Silver gallium diselenide (AgGaSe₂) (Eg = 1.8 eV) is a semiconductor.

Eg(GaAs0.5Sb0.5) = 0.81 eV.

Another example is gallium orthotantalate (GaTaO₄), with a band gap of 4.61 eV.

Ga₄B₂O₉ possesses a band gap of about 4.46 eV.

What is the band gap of manganese gallium selenide (MnGa₂Se₄)? It is around 2.5 eV.

Sr₂GaO₃CuSe is a semiconductor. Its band gap is around 1.86 eV.

LiGa0.55In0.45Te2 is a semiconductor. Its band gap is 1.84 eV.

Ga₃Zr is a metal (Eg = 0 eV).

The band gap of KGaSnS₄ is 2.1 eV.

La₃SnGa₅O₁₄ is a wide-gap material with a band gap of around 4.6 eV.